The conduction band of BS lies 3.1 eV above its valence band. What is the energy gap of SrLaCuS3? It is around 1.86 eV. With an energy gap of approximately 1.56 eV, TlSbS2 is a semiconductor. The energy gap of SnMo6S6Se2 is 0 eV, as it is metallic.